Table 9. Band gap of some solids
Material	$E_g$ (eV)
AgGaS2	2.7
GdScS3	2.1